For TiSiRu2, $E_g$ = 0.24 eV.

Silicon diphosphide is characterized by a band gap of approximately 2.0 eV.

Tl2SiS3 has a wider band gap (2.6 eV) than Li2PbSiS4 (2.51 eV).

Manganese silicon nitride has a band gap of 3.5 eV.

W5SiB2 has no band gap: it is a metal.

PrPt3Si is a metallic conductor, and has no band gap.

How wide is the band gap in europium(II) orthosilicate? It's around 2.5 eV.

SrZnSiSe4 ($E_g$ = 1.93 eV) is a semiconductor.

It takes around 0.75 eV to lift an electron across the band gap of Mg2Ge0.4Si0.6.